Experimental results

CoFeMnAl (F-43m, powder) by measurement -> unit cell a = 5.79 Å
NaP3H24N4O14 (C2/c) by measurement -> unit cell 9.1 Å³ per atom
YB2C2 (P4/mbm, powder) by measurement -> unit cell a = 5.35 Å, c = 3.56 Å
Eu2GeSe4 (P21, 295 K) by measurement -> unit cell a = 6.96 Å, b = 7.05 Å, c = 8.4 Å
C12H12Cl4N2Pt (P-1, 173 K) by measurement -> unit cell 11.7 Å³ per atom
RbYbO2 (R-3m) by measurement -> unit cell a = 3.41 Å, c = 19.24 Å, 16.1 Å³ per atom
TeI (C2/m) by measurement -> unit cell a = 15.38 Å, b = 4.18 Å, c = 12 Å
Ba2YIrO6 (Fm-3m, powder, cubic ordered double perovskite, 2.8 K) by measurement -> unit cell a = 8.34 Å
RbLuS2 (R-3m) by measurement -> unit cell a = 3.99 Å
KMn2P2HO9 (P21/m) by measurement -> unit cell 12.0 Å³ per atom
K2Te3 (Pnma) by measurement -> unit cell a = 15.94 Å, b = 10.1 Å, c = 4.69 Å, 37.7 Å³ per atom
Mn2.5Ga (I4/mmm, 300 K) by measurement -> unit cell a = 3.91 Å, c = 7.13 Å
Fe2O3 (R-3c, nanostructure) by measurement -> unit cell a = 5.04 Å, c = 13.75 Å
H4C6S3Br2 (P21/c, 120 K) by measurement -> unit cell 15.5 Å³ per atom
BaNiO2 (Cmcm) by measurement -> unit cell a = 5.74 Å, b = 9.19 Å, c = 4.75 Å, 15.7 Å³ per atom
AgH8C3SN2O3F3 (Pnma, 298 K) by measurement -> unit cell a = 8.71 Å, b = 10.05 Å, c = 10.22 Å, 10.7 Å³ per atom
Dy3.27CoMg1.73 (F-43m) by measurement -> unit cell a = 13.45 Å
Dy3Rh2In4 (P-6, powder) by measurement -> unit cell a = 7.8 Å, c = 3.76 Å
Al2Cu2Bi2S3Cl8 (R-3c, 6-layer polytype) by measurement -> unit cell a = 6.58 Å, c = 67.94 Å
As3Pb5ClO12 (P63/m) by measurement -> unit cell a = 10.24 Å, c = 7.43 Å, 16.1 Å³ per atom
In0.9Ni0.1TaO3.95 (P2/c) by measurement -> unit cell a = 4.82 Å
Sr2DySbO6 (P21/c, powder) by measurement -> unit cell b = 5.85 Å
La3TiCl5O4 (Pnma) by measurement -> unit cell a = 16.76 Å, b = 4.1 Å, c = 14.63 Å
Cs2WCl6 (Fm-3m, 293 K) by measurement -> unit cell a = 10.24 Å, 29.9 Å³ per atom